The valence and conduction bands of PbFe0.5Nb0.5O3 are separated by approximately 2.67 eV.

For MnNb3S6, the band gap is zero.

What is the band gap of Ti70Nb30? It has none, as it is a metal.

For HfNb, the band gap is zero.

Eg(Pb3Nb2O8) = 2.72 eV.

What is the band gap of Nb3Si? It has none, as it is a metal.

Europium orthoniobate is a wide-gap material whose band gap is about 4.73 eV.

The band gap of gadolinium orthoniobate is 4.93 eV.

Nb3S4 has a band gap of 0 eV. It is a metal.

Consider La3Ga5.5Nb0.5O14, which has a band gap of 3.95 eV.